The band gap is 0.93 eV for SrGa2Te4, 2.3 eV for La3GaS5O, 0 eV for CoGa3, 0 eV for YGa5Co, 3.15 eV for Ca2GeGa2S6O, 0.62 eV for Ga0.917In0.083As0.079Sb0.921, 0 eV for LuGa3, 2.46 eV for Fe1.4Ga0.6O3, 0.4 eV for FeGa2.634Al0.366 and 3.2 eV for Li5GaSe4.